Some typical values of the band gap are 1.5 eV for copper tantalum nitride, 3.6 eV for SrSi6N8, 1.6 eV for lutetium mononitride, 2.3 eV for magnesium tin nitride, 3.2 eV for FeC2(SN)2 and 0 eV for tantalum heminitride.